| Material | Band gap (eV) |
|---|---|
| Na2HC3N3O3 | 5.06 |
| Hf0.3Ti0.7Se2 | 0.1 |
| Hf3Ge2 | 0 |
| HfGeTe4 | 0.6 |
| HfNCl | 3.5 |
| SrHfO3 | 6.1 |